Reported measurements

Q: What hyperfine field has been measured for GdIr2 (Fd-3m, by Mössbauer spectroscopy, for Ir)?
A: 19 T.

Q: What hyperfine field has been measured for TiFeO3 (R-3, give or take 0.3, at 5 K, by Mössbauer spectroscopy, for Fe)?
A: 4.3 T.

Task: give the experimental result for EuRhAl4Si2 (P4/mmm, at 4.2 K, by Mössbauer spectroscopy, for Eu).
Answer: hyperfine field 30.2 T

Q: What hyperfine field has been measured for CuFe2Ge2 (Pmma, the largest, at about half of the iron atoms, extrapolated to 0 K, by Mössbauer spectroscopy, on a powder, for Fe)?
A: 8.19 T.

Task: give the experimental result for LaFeO3 (Pnma, at 10 K, by Mössbauer spectroscopy, on a powder, for Fe).
Answer: hyperfine field 55.8 T

Task: give the experimental result for FeP (Pnma, the largest around the helix, the least being 0.56 T, at 11 K, by Mössbauer spectroscopy, on a powder, for Fe).
Answer: hyperfine field 3.59 T